In the laboratory, DyNiIn0.7Sn0.3 (P-62m) shows a unit cell of a = 7.45 Å, c = 3.76 Å.